Table 9. Gap of some solids
Material	$E_g$ (eV)
Cd(SbO3)2	3.48
Pb3Sb8S15	1.6
PdSbTe	0
InSb2S4Cl	1.8
Ba2DySbO6	4.52
Rb4CuSb2Cl12	0.9